| Crystal | $E_g$ (eV) |
|---|---|
| zinc telluride | 2.26 |
| CsCuTeS3 | 2.15 |
| In8S2.82Te12.18 | 1.12 |
| antimony telluroiodide | 1.28 |
| GeSbBiTe4 | 0.2 |
| PbBi2Te4 | 0.2 |
| copper indium ditelluride (CuInTe2) | 0.95 |
| indium(II) telluride (InTe) | 0.22 |
| HfGeTe4 | 0.6 |
| Ga2Se0.6Te2.4 | 1.2 |